Na2ZnGe2Se6 is known to have a band gap of 2.36 eV. For CaSe, the band gap is 3.85 eV. How wide is the band gap in RbSmGeSe4? It's 2.2 eV. The conduction band of Ag2SeO3 lies 3.72 eV above its valence band. Going from Sr2SnSe3F2 to Cu3NbS3.4Se0.6, the band gap rises from 2.24 eV to 2.44 eV.